For Na8Eu2(Ge2S6)2, E_g = 2.15 eV. What is the band gap of EuCu2SnSe4? It is 1.55 eV.